With a gap of about 3.84 eV, CsDyZnS3 is a wide-gap material. NiCo2S4 is metallic, so its gap is 0 eV. Ba3GeS5 possesses a gap of approximately 3.0 eV. The valence and conduction bands of Li2ZnSnS4 are separated by 2.87 eV.